| Material | $E_g$ (eV) |
|---|---|
| CuCl | 3.4 |
| NaBi3O4Cl2 | 3.04 |
| CsSnBrCl2 | 2.42 |
| RbPb2Cl2Br3 | 3.62 |
| SiH0.8O0.1Cl0.1 | 2.53 |
| CeClO | 3.05 |
| Rb2ZrCl4Br2 | 3.78 |
| CsPbBr0.6Cl2.4 | 2.79 |
| CsPbBr1.5Cl1.5 | 2.72 |
| Bi2YO4Cl | 2.5 |